The bandgap in KZrCuS3 amounts to around 1.4 eV.

Zr4Al3 has no bandgap: it is a metal.